BaRh₂ is a metal, with no band gap. Rh₁₇S₁₅ is metallic, so its band gap is 0 eV. LiRh has no band gap: it is a metal. What is the band gap of Rh₂Te? It has none, as it is a metal.